Measured properties

composition	shear modulus (experimental) [GPa]
Cd (P63/mmc)	24